{"formula": "Cs2CrO4 (Pnma, powder, at 589 nm, greatest principal value)", "source": "measured", "refractive index": 1.762}
{"formula": "NaSi2(HO2)3 (Fdd2, at 589 nm, middle principal value)", "source": "measured", "refractive index": 1.507}